## PbS (Fm-3m, 80 K): Approximate share of trace Sb atoms (at most 1e17 per cm3) that sit on S sites rather than Pb sites in S-rich p-type PbS (at least 1e18 holes per cm3), taken as the relative area of the anion-site line in the 119Sb emission Mössbauer spectrum
Experimental results
value: 20 %

## FePd3 (Pm-3m, polycrystal, 300 K): Approximate relative decrease of the saturation magnetic moment at 300 K (not the low-temperature moment) as hydrostatic pressure rises from ambient to 6 GPa; positive means the moment falls
Experimental results
value: 8.5 %

## YVO4 (I41/amd, powder): Decrease of the a lattice constant as Sc replaces Y from x = 0 to x = 0.9 in Y0.98-xScxBi0.02VO4 (positive means contraction; about linear in x)
Experimental results
value: 4.3 %

## RbBr (Fm-3m, powder): Volume decrease of RbBr on changing from rocksalt to the CsCl-type structure near 4.5 kbar, as a percentage of the rocksalt volume at the transition (positive means contraction), from X-ray lattice parameters
Experimental results
value: 13.4 %

## CsCl (Fm-3m, 719 K): Volume increase of CsCl on going from the CsCl-type structure (a = 4.227 A) to rocksalt (a = 7.077 A) at the transition point, found at 446 degrees C, as a percentage of the CsCl-type volume (positive: rocksalt is larger)
Experimental results
value: 17 %

## InSb (F-43m): Share of ion-implanted Li atoms in InSb that sit on substitutional lattice sites, after they move there from interstitial sites on warming between 130 and 200 K (lower end of the reported range of about 60–70%, in both p-type and n-type InSb)
Experimental results
value: 60 %

## Ni (Fm-3m): Pd-Pd atomic pair distance in fcc Ni with 20 at.% Pd (Ni80Pd20), relative to the ideal distance of the undistorted average fcc lattice of that alloy; positive means longer
Experimental results
value: 4.4 %

## AgBi3S5 (C2/m, 293 K): Share of the octahedral Bi(2) site, at the edge of the thick slab, that Sb occupies in AgSb0.34Bi2.66S5 (Sb replaces 11% of all Bi; the square-pyramidal Bi(3) site holds none)
Experimental results
value: 21 %

## SnSe (Fm-3m, surface, (111) face, rock-salt): change of d23 relative to bulk layer spacing, Sn-terminated, best fit to LEED I-V
Experimental results
value: 8.1 %

## Fe4O5 (Cmcm): Drop in unit-cell volume (positive means shrinkage) of Fe4O5 at the first-order isostructural Cmcm transition reached by quasi-hydrostatic compression to about 50 GPa at room temperature, with a sudden shortening of the b axis
Experimental results
value: 2.4 %

## MgO (Fm-3m, (100) face): Relaxation of the clean MgO (001) surface: change of the mean first interlayer spacing as a percentage of the bulk spacing (negative is inward), uncertainty 0.35
Experimental results
value: -0.56 %

## GaP (F-43m, film): In-plane tensile strain of the GaP layers (positive is stretched relative to bulk GaP) in a GaAs/GaP (001) superlattice with 16.7 A of GaAs and 5.6 A of GaP per period, whose GaAs layers are unstrained
Experimental results
value: 3.7 %